La(OH)SO4 has a band gap of about 5.18 eV.

LiMgP0.83V0.17O4 is characterized by a band gap of about 3.9 eV.

KBiO3 has a 2.04 eV band gap.

The band gap of Ca2Sb2O7 is approximately 4.02 eV.